Take the band gap of BaZrS3 to be approximately 1.81 eV. For LiGaSiS4, $E_g$ = 4.11 eV. The band gap of PdS2 (0.7 eV) is narrower than that of Zr0.8Ti0.2S3 (1.65 eV). It takes approximately 1.3 eV to lift an electron across the band gap of Mo4Ru2Se8. YB2Ru3 has no band gap: it is a metal. What is the band gap of VRu? It has none, as it is a metal. The valence and conduction bands of RuPAs are separated by about 0.8 eV. The band gap of URuSn is 0 eV, as it is metallic. What is the band gap of LaRu2Si2? It has none, as it is a metal.